Table 8. Forbidden gap of some solids
Material	$E_g$ (eV)
RbTb2CuSe4	1.62
technetium	0